The conduction band of Al0.08In1.92Se3 lies around 1.8 eV above its valence band. La2Ni2In is a metallic conductor, and has no band gap.